dysprosium nickel borocarbide
Bandgap: 0 eV

C (diamond)
Bandgap: 5.47 eV